What is the band gap of Na2MgPb? It has none, as it is a metal. Cu2MgSnS4 exhibits a band gap of 1.6 eV. Mg3Sb1.1Bi0.9 has a band gap of about 0.24 eV. Mg2CoH5 has a 2.0 eV band gap. The conduction band of Mg2YVO6 lies approximately 2.9 eV above its valence band. MgF2 (Eg = 12.2 eV) is an insulator.